The band gap is 2.02 eV in K₄Hf₃Se₁₄, against 1.89 eV in Ga0.85In0.15Se.

For AgCd₂GaSe₄, E_g = 1.7 eV.

CaFeSeO (Pnma) has a wider band gap (1.83 eV) than AgTlSe₂ (0.72 eV).

Another example is Na₆ZnSe₄, with a band gap of 3.0 eV.